TiS₃ is a semiconductor whose band gap is about 1.07 eV. The band gap of Ba₂Sb₂O₂S₃ is 2.78 eV. The accepted value for the band gap of BaCdGeS₄ is 2.58 eV. The accepted value for the band gap of Y₄GaSbS₉ is around 2.06 eV.